The forbidden gap in RbLaTa2O7 amounts to 3.88 eV.

LaIr5 is metallic, so its forbidden gap is 0 eV.

LaMo6Se8 has no forbidden gap: it is a metal.

La3In is a metal (E_g = 0 eV).

Another example is Ba2La2Zn(WO6)2, with a forbidden gap of about 3.75 eV.

La5Rh4 is a metal, with no forbidden gap.